| Crystal | Band gap (eV) |
|---|---|
| NaGe3P3 | 2.06 |
| NaSnP | 0.95 |
| NaIn0.9Fe0.1O2 | 2.8 |
| NaSn2As2 | 0 |
| sodium fluoride (NaF) | 11.5 |
| sodium indate | 3.9 |